Values from experiment

According to lab measurements, FePd (P4/mmm, extrapolated from room temperature to 0 K, by neutron diffraction, for Pd) has an ordered moment of 0.3 μB.
According to lab measurements, TbNiAl4 (Cmcm, for Tb) has an ordered moment of 8.6 μB.
According to lab measurements, CrPS4 (C2/m, give or take 0.1, at 3 K, by neutron diffraction, on a powder, for Cr) has an ordered moment of 2.8 μB.
In the laboratory, Pd2SnU2 (P4/mbm, give or take 0.1, at 10 K, by neutron diffraction, for U) shows an ordered moment of 2 μB.
In the laboratory, NdGaO3 (Pnma, roughly, below about 1 K, by neutron diffraction, on a powder, for Nd) shows an ordered moment of 1.1 μB.
According to lab measurements, Nd2Zr1.8Ti0.2O7 (Fd-3m, pyrochlore, for Nd) has an ordered moment of 1.33 μB.
In the laboratory, EuCuAs (P63/mmc, at 1.5 K, by neutron diffraction, on a powder, for Eu) shows an ordered moment of 6.95 μB.
According to lab measurements, Gd3BWO9 (P63, for Gd, 0.4 K) has an ordered moment of 7 μB.
According to lab measurements, YRuO3 (Pnma, powder, for Ru, 1.7 K) has an ordered moment of 0.33 μB.
According to lab measurements, Mn1.13Sb (P63/mmc, for Mn, 10 K) has an ordered moment of 3.54 μB.
According to lab measurements, NdCoAsO (P4/nmm, powder, tetragonal ZrCuSiAs type, for Co, 0.3 K) has an ordered moment of 0.32 μB.
In the laboratory, NdFeO3 (Pnma, for Nd, 1 K) shows an ordered moment of 0.9 μB.
In the laboratory, GdFe3 (R-3m, polycrystal, for Fe, 2 K) shows an ordered moment of 1.8 μB.
In the laboratory, Sr2Mn3Sb2O2 (I4/mmm, powder, for Mn) shows an ordered moment of 4.2 μB.
According to lab measurements, Cu2V2O7 (Fdd2, powder, for Cu, 5 K) has an ordered moment of 0.84 μB.
According to lab measurements, YFe10Mo2 (I4/mmm, for Fe, 6 K) has an ordered moment of 1.8 μB.
In the laboratory, ScCo2Sn (Fm-3m, for Co, 5 K) shows an ordered moment of 0.55 μB.
According to lab measurements, LuMnSi (Pnma, for Mn, 2 K) has an ordered moment of 2.18 μB.
In the laboratory, NiCl2 (R-3m, for Ni) shows an ordered moment of 2.11 μB.
According to lab measurements, Cu(BiO2)2 (P4/ncc, powder, for Cu, 1.5 K) has an ordered moment of 0.93 μB.
In the laboratory, Sr3Ir2O7 (Ccce, for Ir) shows an ordered moment of 0.36 μB.
According to lab measurements, V3O5 (P2/c, powder, for V, 1.5 K) has an ordered moment of 1.28 μB.
According to lab measurements, FeBi4S7 (C2/m, powder, monoclinic C2/m, for Fe, 6 K) has an ordered moment of 4.39 μB.
According to lab measurements, Co3FeN (Pm-3m, film, 10 nm, for Co, 300 K) has an ordered moment of 1.62 μB.